Laboratory data

[lab-measured] TmMgSn (I4/mmm, powder): unit cell = a = 4.332 Å, c = 15.718 Å
[lab-measured] GdPtMg (P-62m): unit cell = a = 7.38 Å, c = 4.09 Å
[lab-measured] Ge2.14Sb1.996Te4.639Pb0.225 (P-3m1, film): unit cell = a = 4.277 Å
[lab-measured] C8H7IO2Ru (P-1, 150 K): unit cell = a = 6.964 Å, b = 7.474 Å, c = 10.068 Å